Ag2BaSiS4 is a semiconductor with a forbidden gap of 2.2 eV. NiAg2O2 has no forbidden gap: it is a metal. The forbidden gap of Ag6Ge10P12 is about 0.76 eV. Ag8GeTe6 is known to have a forbidden gap of 0.43 eV.